Band gap
- Ge2SeS: 1.28 eV
- Ge0.8Si0.2: 0.86 eV
- Si0.068Ge0.916Sn0.016: 0.71 eV
- KLaGeS4: 3.4 eV